Measured properties

Experiment gives RhSe2 (Pa-3) a unit cell of a = 5.98 Å, 17.8 Å³ per atom.

Experiments find that Pr3Sb5O12 (I-43m) has a unit cell of a = 11.04 Å, 16.8 Å³ per atom.

Experiment gives H11C6I3N2 (P-1, 100 K) a unit cell of 13.8 Å³ per atom.

Experiments find that CdCu2GeSe3.52S0.48 (I-42m) has a unit cell of a = 5.72 Å, c = 10.99 Å.

Experiment gives C7H4Se (P21/c, 298 K) a unit cell of 12.1 Å³ per atom.

Experiment gives CaCo1.588Ni0.302As2 (I4/mmm) a unit cell of a = 4 Å, c = 10.2 Å.

Experiment gives LaTiO3 (Pnma, powder, 293 K) a unit cell of b = 7.91 Å.

Experiment gives C8H16Au2N8Ni (C2/m, 193 K) a unit cell of 10.9 Å³ per atom.

Experiments find that SmInAu2 (Fm-3m) has a unit cell of a = 6.97 Å.

Experiments find that Mn5Ge3 (P63/mcm, powder, 295 K) has a unit cell of a = 7.2 Å, c = 5.03 Å.

Experiments find that Mn(ReO4)2 (P-3m1, 295 K) has a unit cell of c = 6.08 Å.

Experiments find that Na2ZnPHO5 (P21/c, 298 K) has a unit cell of 11.9 Å³ per atom.